For Cs2Te, Eg = 3.3 eV.

How wide is the bandgap in Cs4PbCl6? It's around 4.37 eV.

Going from Cs2HgSn3Se8 to CsHgYSe3, the bandgap rises from 1.96 eV to 2.54 eV.

CsEuAsS3 is a semiconductor. Its bandgap is about 2.0 eV.

CsZnErSe3 is known to have a bandgap of 2.63 eV.

Cs2Au2I6's bandgap is approximately 1.31 eV.

How wide is the bandgap in CsLaGeS4? It's about 3.6 eV.

For CsYSiS4, the bandgap is 3.8 eV.

The bandgap of CsTl0.84Cl3 is about 2.5 eV.